PbS0.5Se0.5 (Eg = 0.33 eV) is a narrow-gap material. Eg(PbBi2Te4) = 0.2 eV. The bandgap of Pb4Pt is 0 eV, as it is metallic. The bandgap in PbCO3 amounts to approximately 4.4 eV. Eg(Pb0.94Ge0.06Se) = 0.28 eV. Consider RbPbPSe4, which has a bandgap of approximately 2.07 eV.